Energy gap
- CuNbN2: 1.3 eV
- CaSnN2: 2.3 eV
- VN0.80: 0 eV
- BaYSi4N7: 4.9 eV
- Mg3N2: 2.8 eV
- BaHfN2: 2.17 eV